The bandgap of GaAs0.5Sb0.5 is 0.81 eV.

It takes 0.4 eV to lift an electron across the bandgap of RhAsSb.

Arsenic is a narrow-gap material with a bandgap of approximately 0.3 eV.

Titanium arsenide (TiAs) is a metal (Eg = 0 eV).

Consider As0.19P0.81, which has a bandgap of around 0.2 eV.

Take the bandgap of Th3As4 to be 0.43 eV.

For indium monoarsenide, Eg = 0.36 eV.

The bandgap is 1.3 eV in OsAsS, against 0.48 eV in In0.93Ga0.07As.

With a bandgap of 1.8 eV, Tl3AsS4 is a semiconductor.